Some typical values of the band gap are 6.26 eV for Ba0.999Eu0.001ClI, 0.45 eV for EuZn2Sb2, 2.5 eV for Eu2SiO4, 0 eV for EuAu5, 0.5 eV for Eu3InP3 and 1.23 eV for Eu(CdP)2.